| Material | Band-gap energy (eV) |
|---|---|
| LaNi9Si4 | 0 |
| Na2La2Ti3O10 | 3.5 |
| La5Ti2CuS5O7 | 1.9 |
| LaBiSSeO | 0.5 |
| LaPt2 | 0 |
| LaAl2Ge2 | 0 |